formula, source, unit cell
KAgF3 (Cmmm), experimental, "a = 6.19 Å, b = 6.27 Å, c = 4.15 Å, 16.1 Å³ per atom"
Tm2O3 (Ia-3), experimental, "a = 10.48 Å, 14.4 Å³ per atom"
Sr10Cu5Bi10O29 (C2), experimental, 16.5 Å³ per atom
"HgC5NH3I2Cl2 (C2/c, 110 K)", experimental, 19.4 Å³ per atom